Table 8. Band gap of some solids
Material	$E_g$ (eV)
ScV0.2P0.8O4	4.18
Re24Sc5	0
ScV0.3P0.7O4	3.94
Sc2S3	2.8
Y3Sc2Al3O12	6.0
Cs2NaScI6	3.1
ScRuSi	0
ScCuCa0.05O2	3.93
NaSc(SeO3)2	5.5
Sc2O3	6.0